The valence and conduction bands of MnCN2 are separated by 3.4 eV. Zn0.07Ga0.93N0.93O0.07 has a 2.89 eV band gap. The valence and conduction bands of Li0.2Zn0.8Ge1.2Ga0.8N3 are separated by 3.16 eV. CuN3 is characterized by a band gap of about 4.17 eV. What is the band gap of UN? It has none, as it is a metal. For SrSi6N8, the band gap is about 3.6 eV. What is the band gap of SrCaTa2(NO2)2? It is around 2.35 eV. Si3N4 (Eg = 5.05 eV) is an insulator. The band gap in BaNbO2N amounts to 1.7 eV. Ca6As1.01Sb0.99N2 is a semiconductor with a band gap of 1.5 eV.